| Crystal | Eg (eV) |
|---|---|
| Cs2TeBr4I2 | 1.73 |
| Bi2TeSe2 | 0.25 |